Table 6. Forbidden gap of some solids
Material	E_g (eV)
Ba0.42Sr0.58Si2	1.17
CsBa2SnS4Cl	2.6